Some typical values of the band gap are 0 eV for PuBe₁₃, 2.05 eV for RbZnAgS₂, 0 eV for Sr0.5Rb0.5BiO3 and 1.92 eV for RbTaGeS₅.